For KGd(WO₄)₂, the band gap is approximately 4.3 eV.

Eg(ZrW₂O₈) = 4.0 eV.

Another example is NiWO₄, with a band gap of 2.97 eV.

Another example is Ba₂NiWO₆, with a band gap of about 3.2 eV.

It takes 3.0 eV to lift an electron across the band gap of Bi₂W₂O₉.

BiFeWO₆ has a 2.35 eV band gap.